What is the band gap of Al2Se3? It is 3.1 eV.

The valence and conduction bands of CsCdYSe3 are separated by 2.54 eV.

The conduction band of LiGaGe2Se6 lies 2.64 eV above its valence band.

Eg(Ag2BaSiSe4) = 1.83 eV.

HoMo6Se8 has a band gap of 0 eV. It is a metal.

Bi2TeSe2 is known to have a band gap of around 0.25 eV.